Bi2TeO5 exhibits a band gap of about 3.21 eV. How wide is the band gap in AgSb0.3Bi2.7S5? It's 0.6 eV.